What is the bandgap of YbAgGe? It has none, as it is a metal.

Silver difluoride (AgF2) is characterized by a bandgap of 2.2 eV.

With a bandgap of about 1.8 eV, silver metagermanate (Ag2GeO3) is a semiconductor.

The bandgap of PrAg2In is 0 eV, as it is metallic.